{"formula": "ZrO2 (P42/nmc, nanostructure): Oxygen fractional coordinate z(O) (0.25 is the cubic fluorite site) in tetragonal ZrO2 with 7 mol% Sc2O3 (13% of cations Sc), 10 nm crystallites; up from 0.2164 at 1 mol% Sc2O3, so Sc reduces the oxygen displacement along c", "source": "lab-measured", "value [fractional coordinate]": 0.23}
{"formula": "FeGe2 (I4/mcm, powder, 4.2 K): Ge positional parameter x at 4.2 K with 10% of the Fe randomly replaced by Co (Fe0.9Co0.1Ge2); the value itself, against 0.1538 in undoped FeGe2 in the same study", "source": "lab-measured", "value [fractional coordinate]": 0.155}